Experimental results

GdWClO4 (C2/m) | experimental | unit cell b = 7.32 Å
RbThCuS3 (Cmcm) | experimental | unit cell a = 4.09 Å, b = 14.45 Å, c = 10.53 Å
Rb3Mo2HCO13 (Pca21, 93 K) | experimental | unit cell a = 11.47 Å, b = 6.21 Å, c = 16.63 Å, 14.8 Å³ per atom
BaNiN (Pnma) | experimental | unit cell a = 9.64 Å, b = 13.67 Å, c = 5.43 Å, 19.9 Å³ per atom
HfMnP (Pnma, orthorhombic TiNiSi-type) | experimental | unit cell c = 7.47 Å
Ca3(PO4)2 (R-3m) | experimental | unit cell a = 5.25 Å, c = 18.67 Å
CoI2 (P-3m1) | experimental | unit cell c = 6.65 Å
C4H7O4N3S (P21/c, 293 K) | experimental | unit cell 9.8 Å³ per atom
HoTe (Fm-3m) | experimental | unit cell a = 6.07 Å
NdSe (Fm-3m, polycrystal) | experimental | unit cell a = 5.9 Å
LaTe3 (Ama2) | experimental | unit cell a = 4.42 Å, b = 26.26 Å, c = 4.4 Å
MnBr2 (P-3m1) | experimental | unit cell c = 6.27 Å
C4H4NO2 (P-1, 120 K) | experimental | unit cell 9.8 Å³ per atom
U3Co7B2 (P63/mmc) | experimental | unit cell a = 4.98 Å, c = 13.95 Å, 12.5 Å³ per atom
LaYbO3 (Pna21) | experimental | unit cell a = 6.01 Å, b = 5.81 Å, c = 8.39 Å, 14.6 Å³ per atom
UHg2 (P6/mmm) | experimental | unit cell a = 4.98 Å, c = 3.22 Å, 23.0 Å³ per atom